Values from experiment

- SiO2 (P3221, 293 K): Frequency of the strongest A1 Raman line of alpha-quartz-type Si1-xGexO2 with 98.2% of Si replaced by Ge (x = 0.982), down from 463.6 cm-1 in pure quartz: value (experimental) 442.3 cm-1
- MoWSe4 (P-6m2, powder): Position of the lowest of three broad Raman bands in Mo0.5W0.5SSe, i.e. with half of the Se replaced by S (x = 0.5); an approximate absolute frequency, not a shift: value (experimental) 265 cm-1
- ZrN (Fm-3m): Frequency of the lower (transverse) acoustic peak in the density-of-states-like Raman spectrum of ZrN compressed to 9.4 GPa, up from 179 cm-1 at 0.2 GPa (no pressure medium): value (experimental) 189 cm-1
- Ga2O3 (R-3c, film): Frequency of the second-highest Eu infrared TO phonon of corundum Ga2O3 with 76% of Ga replaced by Al; up from 474.3 cm-1 with no Al: value (experimental) 548.6 cm-1
- AgCl (Fm-3m, 77 K): Octahedral crystal-field parameter Dq of Co2+ dopant ions in AgCl (one tenth of the splitting of the Co 3d levels, eg above t2g), from optical absorption peaks at 77 K; uncertainty 30 cm-1; Co diffused in, amount not given: value (experimental) 680 cm-1
- Nb3Br8 (R-3m, nanostructure, 2 layers): Downshift of the A1g Raman mode of Nb3Br8 at 269.68 cm-1 on thinning from bulk to a bilayer (269.01 cm-1), at room temperature (bulk minus bilayer; positive means softer in the bilayer): value (experimental) 0.67 cm-1
- ZnS (F-43m): Energy of the no-phonon line of the internal (d-d) emission of dilute Ti2+ on the cubic Zn site in ZnS, at low temperature: value (experimental) 3613 cm-1
- La4Ti3O12 (R-3, powder, 20 K): Crystal-field splitting 10Dq of Mn4+ (peak of the 4A2g to 4T2g excitation band), tentatively assigned to Mn on the nearly regular, centrosymmetric Ti(1) site of La4Ti3O12, with 0.067% of Ti replaced by Mn, at 20 K: value (experimental) 18797 cm-1
- LaGaO3 (Pnma, powder): Approximate Racah parameter B (d-d electron repulsion, which with the crystal field sets the dopant's optical levels) of Co3+ substituting for Ga in LaGa1-xCoxO3 (x below 0.1): value (experimental) 500 cm-1
- GaP (F-43m): Local vibrational mode frequency of dilute substitutional Al in GaP (the x to 0 limit of Ga1-xAlxP): value (experimental) 438 cm-1
- Ga2O3 (R-3c, film): Frequency of the highest Eu infrared TO phonon of corundum Ga2O3 with 54% of Ga replaced by Al; up from 568.5 cm-1 with no Al, towards 633.6 cm-1 in Al2O3. Printed as 602.(5); the uncertain last digit is left off: value (experimental) 602 cm-1
- CdTe (F-43m, film, 300 K): Frequency of the ZnTe-like longitudinal optical (LO) phonon in Cd1-xZnxTe at x = 0.32; it rises with x towards 205.6 cm-1 in pure ZnTe: value (experimental) 190.2 cm-1